## NaY(WO4)2 (I41/a, 300 K)
Experimental results
unit cell: c = 11.293 Å

## Eu2B5BrO9 (Pnn2)
Experimental results
unit cell: a = 11.382 Å, b = 11.503 Å, c = 6.484 Å, 12.48 Å³ per atom

## C4H4O7N4 (P212121, 293 K)
Experimental results
unit cell: a = 6.725 Å, b = 9.979 Å, c = 11.157 Å, 9.85 Å³ per atom

## Ti0.928Al1.048W0.024 (P4/mmm, 295 K)
Experimental results
unit cell: c = 4.076 Å

## Zn0.97Sb0.03O (P63mc, film)
Experimental results
unit cell: a = 3.25 Å, c = 5.22 Å

## NbO (Pm-3m)
Experimental results
unit cell: a = 4.2 Å, 12.35 Å³ per atom

## PrMnO3 (Pnma)
Experimental results
unit cell: a = 5.813 Å, b = 7.586 Å, c = 5.449 Å, 12.01 Å³ per atom

## Sr5Co4O12 (P3c1, powder)
Experimental results
unit cell: a = 9.4 Å, c = 20.2 Å

## DyInCu2 (Fm-3m)
Experimental results
unit cell: a = 6.593 Å, 17.91 Å³ per atom

## CuHClO (P21/c)
Experimental results
unit cell: b = 6.671 Å

## FeTe0.92 (P4/nmm)
Experimental results
unit cell: a = 3.822 Å, c = 6.292 Å

## KInAs2O7 (P-1, 293 K)
Experimental results
unit cell: a = 7.712 Å, b = 8.554 Å, c = 10.461 Å

## TlCo2Se2 (I4/mmm)
Experimental results
unit cell: a = 3.847 Å

## In1.957Cu0.043O3 (R-3c, nanostructure)
Experimental results
unit cell: a = 5.484 Å, c = 14.504 Å

## PdAs2 (Pa-3)
Experimental results
unit cell: a = 5.983 Å

## K2SO4 (Pnma)
Experimental results
unit cell: a = 7.456 Å, b = 5.776 Å, c = 10.08 Å, 15.50 Å³ per atom

## La11Ni4Ge6 (C2/m)
Experimental results
unit cell: 26.52 Å³ per atom

## Ho4O4Se3 (Cmcm, powder, 295 K)
Experimental results
unit cell: b = 12.402 Å

## SrCu2B2O6 (I4/mcm)
Experimental results
unit cell: a = 9.001 Å, c = 6.655 Å, 12.25 Å³ per atom

## Fe2O3 (R-3c, film)
Experimental results
unit cell: a = 5.025 Å, c = 13.722 Å

## C6H4N2O (P21/c, 295 K)
Experimental results
unit cell: a = 7.874 Å, b = 6.058 Å, c = 11.628 Å

## CsPb2Cl3.57Br1.43 (I4/mcm)
Experimental results
unit cell: a = 8.22 Å, c = 14.946 Å

## Sr2CdGe2S6O (P-421m, 296 K)
Experimental results
unit cell: c = 6.208 Å

## Rb2Hg2PdBr8 (C2/m)
Experimental results
unit cell: a = 11.852 Å